The band-gap energy is 2.43 eV for Cu3NbS3.2Se0.8 and 1.02 eV for HfSe3.